Some typical values of the band gap are 0 eV for Y₂PdGe₃, 0 eV for CePd₂Al₃, 2.29 eV for Li₂PdO₃, 0 eV for Te₂Pd, 0 eV for Ca₃Pd₄Bi₈, 0 eV for EuPdIn, 0 eV for ThPd₂B₂C, 0 eV for Pd₃Bi₂Se₂, 0 eV for YPd₂B₂C and 0 eV for LaPd₂As₂.